ZrCo2Zn20 is a metal, with no band gap.

Zr3Tl has no band gap: it is a metal.

BaZr0.5Sn0.5O3 is a wide-gap material with a band gap of around 4.2 eV.

The band gap of BaHf0.331Zr0.669S3 is 1.88 eV.

The band gap of CuZr2 is 0 eV, as it is metallic.

ZrS is a metallic conductor, and has no band gap.

KZrCuSe3 is a semiconductor whose band gap is approximately 0.9 eV.

Consider BaZr0.96Fe0.04O3, which has a band gap of 3.4 eV.

ZrI2's band gap is about 0.1 eV.

ZrNiSn (Eg = 0.46 eV) is a narrow-gap material.